| Compound | E_g (eV) |
|---|---|
| NaSnAs | 0.65 |
| platinum diarsenide | 0.5 |
| Ba2As2S5 | 2.02 |
| zinc tin diarsenide (ZnSnAs2) | 0.7 |
| BaZn2As2 | 0.23 |
| cadmium silicon arsenide (CdSiAs2) | 1.55 |